| Material | Band gap (eV) |
|---|---|
| Cu3LuS3 | 1.5 |
| SnS0.83Se1.17 | 1.53 |